Reported measurements

composition, source, Curie temperature [K]
"BiMnO3 (C2/c, roughly, by magnetometry, on a single crystal)", measured, 100
"GaHo (Cmcm, give or take 3)", measured, 66
"CoO4Sr2 (I4/mmm, on films and polycrystals)", measured, 255
"Nd2Si3Rh (P6/mmm, by magnetisation and heat capacity, on a polycrystal)", measured, 16.5